Band gap
- BiYWO₆: 2.71 eV
- Na₂MoO₄: 4.57 eV
- Nd₃WO₆Cl₃: 3.66 eV
- Gd₃Al₅O₁₂: 5.87 eV
- Ba₂InO₃F: 4.28 eV
- FeCr₂O₄: 2.5 eV